Cs3Sb1.48Bi0.52Cl9 exhibits a gap of 2.83 eV.

The gap of Bi₄Br₃IO₄ is 2.02 eV.

Bi₂Pd is a metal ($E_g$ = 0 eV).

Bi2Te2.1Se0.9 exhibits a gap of about 0.33 eV.

Ba₂Bi₃ has no gap: it is a metal.

The conduction band of Cs₂BiAgCl₆ lies approximately 2.77 eV above its valence band.

The gap of Cs3(Sb0.43Bi0.57)2Br9 is 2.11 eV.

Bi₂TeSe₂ ($E_g$ = 0.25 eV) is a narrow-gap material.

BiSI's gap is around 1.63 eV.

The accepted value for the gap of BiTeI is around 0.38 eV.